{"formula": "C6H9O2N3 (P212121, 295 K)", "source": "experimental", "unit cell": "a = 5.17 Å, b = 7.34 Å, c = 18.83 Å, 8.9 Å³ per atom"}
{"formula": "SbIF5 (P21/c)", "source": "experimental", "unit cell": "19.9 Å³ per atom"}
{"formula": "H5C5N3O (P21/c, 296 K)", "source": "experimental", "unit cell": "10.5 Å³ per atom"}
{"formula": "Mg0.7Fe0.3O (Fm-3m, rocksalt, 298 K)", "source": "experimental", "unit cell": "a = 4.25 Å"}
{"formula": "CsGa7 (R-3m)", "source": "experimental", "unit cell": "a = 6.62 Å, c = 29.05 Å, 23.0 Å³ per atom"}
{"formula": "K2CuH12S2O14 (P21/c)", "source": "experimental", "unit cell": "10.6 Å³ per atom"}
{"formula": "Sr4Al6CrO16 (Pna21)", "source": "experimental", "unit cell": "a = 9.46 Å, b = 13.33 Å, c = 13.3 Å, 15.5 Å³ per atom"}
{"formula": "CH3NH3Pb0.46Sn0.54I3 (I4cm, tetragonal perovskite)", "source": "experimental", "unit cell": "a = 8.82 Å, c = 12.65 Å"}
{"formula": "Ti0.895Cr0.105C0.979 (Fm-3m)", "source": "experimental", "unit cell": "a = 4.31 Å"}
{"formula": "NaAuS4O14 (P21/c, 153 K)", "source": "experimental", "unit cell": "14.3 Å³ per atom"}
{"formula": "GdH18I3O9 (Pmmn)", "source": "experimental", "unit cell": "a = 7.9 Å, b = 11.47 Å, c = 8.92 Å, 13.0 Å³ per atom"}
{"formula": "C3H6As4I6 (P21/c, 200 K)", "source": "experimental", "unit cell": "23.5 Å³ per atom"}
{"formula": "TaFe1.968V0.032 (P63/mmc)", "source": "experimental", "unit cell": "a = 4.83 Å, c = 7.88 Å"}
{"formula": "LuMoClO4 (P-1)", "source": "experimental", "unit cell": "a = 5.91 Å, c = 6.81 Å"}
{"formula": "NaHSeO4 (P21/c)", "source": "experimental", "unit cell": "13.0 Å³ per atom"}
{"formula": "NbAs (I41md, powder, tetragonal, 300 K)", "source": "experimental", "unit cell": "a = 3.45 Å, c = 11.68 Å"}
{"formula": "ZrNiSn (F-43m, powder)", "source": "experimental", "unit cell": "a = 6.11 Å"}
{"formula": "NiB2Mo2 (Immm)", "source": "experimental", "unit cell": "a = 3.18 Å, b = 4.55 Å, c = 7.07 Å, 10.2 Å³ per atom"}
{"formula": "Si0.5Ge0.5 (Ia-3)", "source": "experimental", "unit cell": "a = 6.78 Å"}
{"formula": "BaCu8As4 (I4/m)", "source": "experimental", "unit cell": "a = 10.46 Å, c = 3.97 Å, 16.7 Å³ per atom"}
{"formula": "Ag3SbS3 (R3c, powder, 299 K)", "source": "experimental", "unit cell": "a = 11.05 Å, c = 8.72 Å"}
{"formula": "SnTe0.98Cl0.02 (Fm-3m, 295 K)", "source": "experimental", "unit cell": "a = 6.32 Å"}
{"formula": "NaBH3C6F5 (P21, 173 K)", "source": "experimental", "unit cell": "11.8 Å³ per atom"}
{"formula": "Ca3GeO (Imma, powder)", "source": "experimental", "unit cell": "a = 6.69 Å, b = 9.45 Å, c = 6.69 Å"}
{"formula": "Cr2CuS4 (Fd-3m)", "source": "experimental", "unit cell": "a = 9.81 Å, 16.9 Å³ per atom"}
{"formula": "ScCo5P3 (Pnma)", "source": "experimental", "unit cell": "a = 11.69 Å, b = 3.58 Å, c = 10.21 Å"}
{"formula": "Na2TiCl4 (Pbam)", "source": "experimental", "unit cell": "a = 6.94 Å, b = 11.99 Å, c = 3.86 Å, 22.9 Å³ per atom"}
{"formula": "K2C2 (I41/acd, powder, 298 K)", "source": "experimental", "unit cell": "a = 7.59 Å, c = 14.66 Å"}
{"formula": "Ba4NaAuO8 (I4/mmm)", "source": "experimental", "unit cell": "a = 5.94 Å, c = 15.39 Å, 19.4 Å³ per atom"}
{"formula": "Zr5Al4 (P63/mcm)", "source": "experimental", "unit cell": "a = 8.45 Å, c = 5.81 Å"}
{"formula": "RbSbBrF3 (P-1)", "source": "experimental", "unit cell": "22.3 Å³ per atom"}
{"formula": "SrIrO3 (C2/c, powder, monoclinic distorted 6H BaTiO3 type)", "source": "experimental", "unit cell": "a = 5.59 Å, b = 9.65 Å, c = 14.15 Å"}